The band gap is 1.2 eV for CuBi(PSe₃)₂, 1.23 eV for copper gallium ditelluride, 0 eV for SnCu₅, 1.94 eV for Cu2ZnSn0.5Ge0.5S4, 0.95 eV for RbCuZrSe₃, 0 eV for Cu₃Pd, 0.94 eV for copper cadmium tin selenide, 2.2 eV for CuPS₃, 0 eV for Al₂Cu and 2.23 eV for CuTaO₃.